TiTe₂ has a band gap of 0 eV. It is a metal.

How wide is the band gap in Bi₄Ti₃O₁₂? It's about 3.1 eV.